Measured properties

## CeRhGe3 (I4mm, at 1.5 K, by neutron diffraction, on a powder)
Experimental results
direction of the moments: along c

## CeMnGe (P4/nmm, at 2 K, by neutron diffraction, on a powder)
Experimental results
direction of the moments: about 35° from c

## EuFe2P2 (I4/mmm, of the Eu moments, tilted from it by about 20°, at 5 K, by Mössbauer spectroscopy, on a polycrystal, for Eu)
Experimental results
direction of the moments: nearly along c

## EuCu2Sb2 (P4/nmm, of the Eu moments, at 0.4 K, by neutron diffraction, on a powder, for Eu)
Experimental results
direction of the moments: in the basal plane

## U2Fe3Ge (P63/mmc, of the U moments, by magnetisation measurements, on a single crystal, for U)
Experimental results
direction of the moments: in the basal plane

## Sc(FeGe)6 (P6/mmm, at low temperatures, from the magnetic susceptibility's anisotropy, on a single crystal)
Experimental results
direction of the moments: along c

## Er (P63/mmc, below 20 K)
Experimental results
direction of the moments: on a cone around c

## CsMnP (P4/nmm, at 5 K, by neutron diffraction, on a powder)
Experimental results
direction of the moments: along c